Laboratory data

ZnS (P63mc, in the basal plane, 300 K) by measurement -> linear thermal expansion coefficient 6.5 10⁻⁶/K
Eu2O3 (Ia-3, 273 to 1534 K) by measurement -> linear thermal expansion coefficient 8.5 10⁻⁶/K
Yb (Fm-3m, 295 K) by measurement -> linear thermal expansion coefficient 26 10⁻⁶/K
La3Ga5SiO14 (P321, powder, in the basal plane, 298 to 1073 K) by measurement -> linear thermal expansion coefficient 5.6 10⁻⁶/K
Ba(BO2)2 (R3c, powder, in the basal plane, 293 to 973 K) by measurement -> linear thermal expansion coefficient 3 10⁻⁶/K
AsS (P21/c, powder, along b, 303 K) by measurement -> linear thermal expansion coefficient 31 10⁻⁶/K
NaBr (Fm-3m, 295 K) by measurement -> linear thermal expansion coefficient 42 10⁻⁶/K
Cr2(MoO4)3 (P21/c, 295 to 653 K) by measurement -> linear thermal expansion coefficient 9.8 10⁻⁶/K
ZnO (P63mc, in the basal plane, 300 K) by measurement -> linear thermal expansion coefficient 4.3 10⁻⁶/K
UCoAl (P-62m, in the basal plane, 300 K) by measurement -> linear thermal expansion coefficient 17 10⁻⁶/K
TaB2 (P6/mmm, polycrystal, in the basal plane, 298 to 1023 K) by measurement -> linear thermal expansion coefficient 5.8 10⁻⁶/K
Co0.3Zn0.7O (Fm-3m, 298 K) by measurement -> linear thermal expansion coefficient 11 10⁻⁶/K
InN (P63mc, along c, 295 K) by measurement -> linear thermal expansion coefficient 2.9 10⁻⁶/K
SiO2 (P3221, in the basal plane, at 293 K, from an analysis of published data) by measurement -> linear thermal expansion coefficient 14 10⁻⁶/K
Zr2Ni (I4/mcm, powder, in the basal plane, 303 to 573 K) by measurement -> linear thermal expansion coefficient 16 10⁻⁶/K
MgAl2O4 (Fd-3m, polycrystal, 343 to 1873 K) by measurement -> linear thermal expansion coefficient 10 10⁻⁶/K
MgSiO3 (P21/c, powder, 293 to 1094 K) by measurement -> linear thermal expansion coefficient 10 10⁻⁶/K
FeSO4(H2O) (C2/c, monoclinic kieserite type (alpha), 293 K) by measurement -> linear thermal expansion coefficient 16 10⁻⁶/K